NbNi₂Ga is a metallic conductor, and has no bandgap. LaNi₂ is metallic, so its bandgap is 0 eV. YSi₃Ni has a bandgap of 0 eV. It is a metal. NiZr₂ is a metal, with no bandgap.